{"formula": "C10H9NO2Se (P-1, 298 K)", "source": "experimental", "unit cell": "10.5 Å³ per atom"}
{"formula": "SnH5C3I3N2 (Pc, 293 K)", "source": "experimental", "unit cell": "20.0 Å³ per atom"}